CuTeBr
Bandgap: 1.4 eV

Te
Bandgap: 0.33 eV

Cd0.99Be0.01Te
Bandgap: 1.53 eV

CuTe₂Br
Bandgap: 1.2 eV

Ba₃Ge₂O₄Te₃
Bandgap: 2.08 eV

MnCd₄Te₅
Bandgap: 1.72 eV

CuGaTe₂
Bandgap: 1.23 eV

K₂TeI₆
Bandgap: 1.38 eV

Ag₂Mo₃Te₃O₁₆
Bandgap: 2.85 eV

NaTePO₅
Bandgap: 3.83 eV